KEuGeS4's energy gap is 1.71 eV.

It takes around 7.0 eV to lift an electron across the energy gap of KH2PO4.

The energy gap in KCuCe2S6 amounts to 1.8 eV.

The energy gap of KPAuSe3 (1.93 eV) is narrower than that of K3Ta2S11 (2.21 eV).

KIO3 has an energy gap of approximately 4.02 eV.